Table 7. Energy gap of some solids
Material	E_g (eV)
Cu0.88Ag0.1InTe2	0.96
Cu0.9Ni0.1	0
CuBi(WO4)2	1.8
Ti0.99Cu0.01O2	3.08